Consider iron thiogermanate, which has a band gap of around 1.36 eV. LaBiFe₂O₆ has a 2.17 eV band gap. CeFe₄P₁₂ has a 0.13 eV band gap. Al(FeB)₂ is a metal ($E_g$ = 0 eV). BaFe1.79Se3 is known to have a band gap of approximately 0.3 eV. FeNb₄Se₈ is metallic, so its band gap is 0 eV. In2FeS3.6Se0.4's band gap is 1.33 eV. Lu0.5Sc0.5FeO3 is characterized by a band gap of about 1.75 eV. What is the band gap of FePS? It is 0.25 eV. Holmium ferrite (HoFeO₃) exhibits a band gap of 2.07 eV.